The accepted value for the forbidden gap of Cs3Bi1.34Sb0.66Br9 is 2.49 eV. MnBi is a metal, with no forbidden gap. Cs3Bi has a 0.5 eV forbidden gap. EuCuBi is a metallic conductor, and has no forbidden gap. BaZr0.999Bi0.001O3 is a wide-gap material with a forbidden gap of about 4.9 eV. Bi2Ga4O9 is a semiconductor whose forbidden gap is 2.75 eV.